Gd2SeO2 is characterized by a forbidden gap of about 3.6 eV.

Gd2CCl2 is characterized by a forbidden gap of 0.39 eV.

Going from GdSF to Gd3Ga5O12, the forbidden gap rises from 2.53 eV to 5.7 eV.

Gd2S3 is a semiconductor whose forbidden gap is about 2.55 eV.

GdScS3's forbidden gap is 2.1 eV.